TaB has no forbidden gap: it is a metal. YCo3B2 is a metal (Eg = 0 eV). For La(CoB)2, the forbidden gap is zero. The conduction band of LiB3O5 lies 7.78 eV above its valence band.